What is the band gap of AlNiU? It has none, as it is a metal. How wide is the band gap in disilver tungstate (Ag2WO4)? It's approximately 3.21 eV. Ag7PbP3S12 has a 2.09 eV band gap. The accepted value for the band gap of Ag6Ge10P12 is 0.76 eV.